Some typical values of the band gap are 1.6 eV for BaGe₇P₁₂, 2.8 eV for BaIn₂O₄, 2.91 eV for Ba₄Ge₃S₉Cl₂, 1.28 eV for Ba₃Zr₂S₇, 2.93 eV for Ba₂TeO and 3.1 eV for Ba1.8H2.6I.